UPt₂Si₂
Band gap: 0 eV

U₂Co₃Si₅
Band gap: 0 eV

uranium(III) nitride
Band gap: 0 eV

UAu₂Si₂
Band gap: 0 eV

Ti0.993V0.007O2
Band gap: 3.18 eV

Bi0.5Y0.5VO4
Band gap: 2.7 eV